Gap
- arsenic(III) sulfide: 2.5 eV
- AgAsSe2: 0.9 eV
- Hg3AsS4Cl: 2.41 eV
- LaNi2AsN: 0 eV